The conduction band of AuTeI lies 0.9 eV above its valence band.

How wide is the band gap in CuAuSe4? It's 0.52 eV.

The band gap of Au5Ba is 0 eV, as it is metallic.

AuTl2 is metallic, so its band gap is 0 eV.